Forbidden gap
- B₂O₃: 9.0 eV
- Nb₅SiB₂: 0 eV
- TmNi₂B₂C: 0 eV
- SrB₄O₇: 10.33 eV